compound	saturation moment per atom (measured) [μB]
Fe4N (Pm-3m, film, 10 K)	1.7
EuO (Fm-3m, film, rocksalt (fcc), 2 K)	3.45
Fe0.25Co0.25Ni0.25Pt0.25 (Fm-3m, 50 K)	1.456
Co2Cr0.6Fe0.4Al (Fm-3m, L2_1 Heusler, partly disordered)	0.8725